Experiment gives LiHS (P42/mbc) a unit cell of a = 7.829 Å, c = 6.143 Å, 15.69 Å³ per atom.